Ca2Sb2O2S3
Band gap: 2.36 eV

Ba2Mn2Sb2O
Band gap: 0.59 eV

GaAs0.25Sb0.75
Band gap: 0.68 eV

calcium diantimonide
Band gap: 0 eV